Experimental results

Task: give the experimental result for CdCO3 (R-3c, powder, calcite structure, 300 K).
Answer: bulk modulus 97 GPa

Q: What bulk modulus has been measured for Li (Im-3m)?
A: 12 GPa.

Task: give the experimental result for CoAg3(CN)6 (P-31m, powder, 295 K).
Answer: bulk modulus 6.5 GPa

Task: give the experimental result for SrGeO3 (Pm-3m, powder).
Answer: bulk modulus 203 GPa

Q: What bulk modulus has been measured for LaVO4 (P21/c)?
A: 99 GPa.

Q: What bulk modulus has been measured for V3Si (Pm-3n, 300 K)?
A: 176 GPa.

Task: give the experimental result for V2O3 (R-3c, powder).
Answer: bulk modulus 175 GPa

Q: What bulk modulus has been measured for LiFeO2 (Fm-3m, powder, disordered rock salt, 300 K)?
A: 153 GPa.

Task: give the experimental result for FeSi (P213, powder, B20).
Answer: bulk modulus 160 GPa

Q: What bulk modulus has been measured for LiN3 (C2/m)?
A: 19 GPa.

Task: give the experimental result for Mo0.869Ti0.120C0.011 (Im-3m, 295 K).
Answer: bulk modulus 243 GPa

Task: give the experimental result for Al2W (P6422, powder).
Answer: bulk modulus 168 GPa

Q: What bulk modulus has been measured for NbC (Fm-3m, powder)?
A: 281 GPa.

Q: What bulk modulus has been measured for YNi2B2C (I4/mmm, 77 K)?
A: 202 GPa.

Task: give the experimental result for HgGa2Se4 (I-4, powder).
Answer: bulk modulus 39 GPa

Task: give the experimental result for Fe0.902Ni0.098 (Im-3m).
Answer: bulk modulus 155 GPa

Task: give the experimental result for Zn3V2O8 (Cmce, powder).
Answer: bulk modulus 115 GPa

Q: What bulk modulus has been measured for CsF (Fm-3m, 295 K)?
A: 25 GPa.

Q: What bulk modulus has been measured for PdTe2 (P-3m1, trigonal CdI2 type)?
A: 102 GPa.

Q: What bulk modulus has been measured for URhAl (P-62m)?
A: 173 GPa.

Task: give the experimental result for GaN (P63mc).
Answer: bulk modulus 210 GPa

Q: What bulk modulus has been measured for La2O3 (P-3m1, powder)?
A: 113 GPa.

Task: give the experimental result for Ca3(PO4)2 (R-3m, powder, 300 K).
Answer: bulk modulus 100 GPa

Q: What bulk modulus has been measured for La2Zr2O7 (Fd-3m, powder)?
A: 168 GPa.